| Compound | $E_g$ (eV) |
|---|---|
| CaCd2P2 | 1.58 |
| CdGa2O4 | 3.5 |
| SrCd2P2 | 1.29 |
| CdGeP2 | 1.8 |
| CdS (wurtzite) | 2.42 |
| Cd2Hg2Br2S2 | 2.41 |